Experimental results

- UO2 (Fm-3m, fluorite): unit cell (measured) a = 5.47 Å
- C14H14CdCl2N2O (P-1, 293 K): unit cell (measured) a = 8.08 Å, b = 9.36 Å, c = 10.54 Å
- Zn4B6SeO12 (I-43m): unit cell (measured) a = 7.68 Å, 9.8 Å³ per atom
- LaO0.85F0.15FeAs (P4/nmm, tetragonal ZrCuSiAs-type, 2 K): unit cell (measured) a = 4.02 Å, c = 8.66 Å
- BaSr2Mn2(Si2O7)2 (C2): unit cell (measured) a = 14.59 Å, b = 7.77 Å, c = 5.14 Å
- Li4TeO5 (P-1): unit cell (measured) a = 5.17 Å, b = 7.75 Å, c = 5.1 Å
- ScCl3 (R-3): unit cell (measured) a = 6.38 Å, c = 17.78 Å, 26.1 Å³ per atom
- LuCuW2O8 (P2/c): unit cell (measured) 12.0 Å³ per atom
- PPbS3 (P21/c): unit cell (measured) a = 6.61 Å, b = 7.47 Å, c = 11.35 Å
- Zr0.80Sc0.20Al3 (I4/mmm): unit cell (measured) a = 4 Å, c = 17.26 Å
- Eu11Zn6As12 (C2/m, monoclinic Sr11Cd6Sb12-type, C2/m setting, 150 K): unit cell (measured) a = 30.25 Å, b = 4.33 Å, c = 11.75 Å
- Co2GeO4 (Fd-3m, powder): unit cell (measured) a = 8.33 Å